The band gap is 2.16 eV for Rb2Sn2S8, 2.94 eV for RbPb2Br4I, 0 eV for VRe3, 0 eV for Hf5Re24, 0 eV for Zr5Re24, 1.7 eV for Re6S8Br2, 0.15 eV for ReSi1.75, 0 eV for Re2Sc, 0 eV for Re24Ti5 and 0 eV for Re3B.